RbMoO3(IO3)
Band gap: 3.1 eV

Pb0.9Cd0.1I2
Band gap: 2.4 eV

InAs
Band gap: 0.36 eV

InPb
Band gap: 0 eV

In(PO3)3
Band gap: 5.6 eV

In
Band gap: 0 eV

In2Se3 (R3m)
Band gap: 1.35 eV

InMg3
Band gap: 0 eV

AgIn0.95Sn0.05O2
Band gap: 2.05 eV

Mg2In
Band gap: 0 eV